Experimental results

NiWO4 (P2/c, powder): Pressure coefficient of the acceptor activation energy in undoped p-type NiWO4, from the Hall hole concentration up to 10 GPa (negative: the level gets shallower under compression). The authors ascribe the acceptors to a small, unmeasured concentration of Ni vacancies, as a hypothesis only; the defect was not identified directly by measurement -> value -3.6 meV/GPa